Reported measurements

composition	value (measured) [meV/K]
HfS1.6Se0.4 (P-3m1): temperature coefficient of the band gap, 140-300 K	-0.66